Band-gap energy
- Cu1.93Zn0.98Si1.03Se4: 2.22 eV
- RbHfCuSe3: 1.2 eV